Experimental results

Rb2CO3 (P21/c) by measurement -> unit cell 17.97 Å³ per atom
CdTeMoO6 (P-421m, powder) by measurement -> unit cell a = 5.284 Å, c = 9.059 Å
Sr2Ru0.8Ti0.2O4 (I4/mmm, body-centred tetragonal K2NiF4 type, 300 K) by measurement -> unit cell a = 3.877 Å, c = 12.701 Å
Ca0.977Fe0.023O (Fm-3m) by measurement -> unit cell a = 4.802 Å
Cs2FeAgCl6 (Fm-3m, powder, 30 K) by measurement -> unit cell a = 10.214 Å
LuNiSn (Pnma, polycrystal) by measurement -> unit cell c = 7.601 Å
CaFe2As2 (I4/mmm, powder) by measurement -> unit cell a = 3.894 Å, c = 11.746 Å
C3HN (P21, 173 K) by measurement -> unit cell 13.44 Å³ per atom
Tb2Pd2Mg (P4/mbm) by measurement -> unit cell c = 3.805 Å
C3H8O4N10 (P-1, 163 K) by measurement -> unit cell 9.96 Å³ per atom
C10H11BrO2 (P21, 100 K) by measurement -> unit cell 9.82 Å³ per atom
Eu2PBr (R-3m) by measurement -> unit cell a = 4.385 Å, c = 21.9 Å, 30.39 Å³ per atom
GaSe (R3m, 3-layer polytype) by measurement -> unit cell a = 3.75 Å, c = 24 Å
CeNiZn (P-62m) by measurement -> unit cell a = 7.141 Å, c = 3.888 Å
Bi2Se3 (R-3m, rhombohedral, quintuple-layer structure, hexagonal setting) by measurement -> unit cell a = 4.127 Å, c = 28.635 Å
Ag2Se (P212121, 290 K) by measurement -> unit cell a = 4.336 Å, b = 7.07 Å, c = 7.774 Å, 19.86 Å³ per atom
NiFe1.4Al0.6O4 (Fd-3m) by measurement -> unit cell a = 8.254 Å
Rb2WCl6 (Fm-3m, 293 K) by measurement -> unit cell a = 9.957 Å, 27.42 Å³ per atom
CdRh2O4 (Fd-3m, powder) by measurement -> unit cell a = 8.73 Å
LuTiSi (P4/nmm, powder) by measurement -> unit cell a = 3.974 Å
Cs2SnCl6 (Fm-3m) by measurement -> unit cell a = 10.369 Å, 30.97 Å³ per atom
Li2CaSiO4 (I-42m) by measurement -> unit cell a = 5.047 Å, c = 6.486 Å, 10.33 Å³ per atom
Bi1.5Sb0.5Se3 (R-3m) by measurement -> unit cell c = 28.669 Å
EuRu2Zn10 (P42/nnm) by measurement -> unit cell a = 9.028 Å, c = 5.159 Å